The bandgap is 1.8 eV for InSb₂S₄Cl, 2.72 eV for CsPbBr0.9Cl2.1, 6.4 eV for CdCl₂, 3.9 eV for SnCl₂, 2.5 eV for Cs₂Tl₂Cl₆ and 2.53 eV for CsPbBr1.8Cl1.2.